| formula | unit cell, experimental |
|---|---|
| K3HS2O8 (C2/c, 293 K) | 14.27 Å³ per atom |
| GdAlO3 (Pnma, powder) | a = 5.29 Å, b = 7.44 Å, c = 5.25 Å |
| Y2FeAl4Ge2 (I4/mmm, polycrystal) | c = 19.602 Å |
| Pt (Fm-3m) | a = 3.922 Å, 15.08 Å³ per atom |